Task: give the experimental result for KFe2As2 (I4/mmm, by thermal expansion, on a single crystal).
Answer: superconducting temperature 3.4 K

Q: What superconducting temperature has been measured for SnP (Fm-3m)?
A: 2.8 K.

Task: give the experimental result for Pt2Si2Y (P4/nmm).
Answer: superconducting temperature 1.5 K

Task: give the experimental result for Cu2Sb (P4/nmm, roughly).
Answer: superconducting temperature 0.085 K

Q: What superconducting temperature has been measured for NbGe2 (P6222, roughly, by heat capacity, on a single crystal)?
A: 2 K.

Q: What superconducting temperature has been measured for Ge5La (Immm, by magnetic susceptibility and resistivity, on a powder)?
A: 7 K.

Q: What superconducting temperature has been measured for ErB4Rh4 (Ccce)?
A: 4.3 K.

Q: What superconducting temperature has been measured for Zr5Sb3 (P63/mcm, by magnetic susceptibility, on a polycrystal)?
A: 2.3 K.

Task: give the experimental result for ScPd2Sn (Fm-3m, by transport measurements).
Answer: superconducting temperature 2.25 K

Q: What superconducting temperature has been measured for LaOs4As12 (Im-3, by heat capacity)?
A: 3.2 K.

Task: give the experimental result for W5Si3 (I4/mcm).
Answer: superconducting temperature 2.7 K

Task: give the experimental result for BaSn5 (P6/mmm, roughly, by magnetisation and heat capacity, on a single crystal).
Answer: superconducting temperature 4.4 K

Task: give the experimental result for Nb2P5 (Pnma, roughly, by susceptibility and heat capacity, on a polycrystal).
Answer: superconducting temperature 2.6 K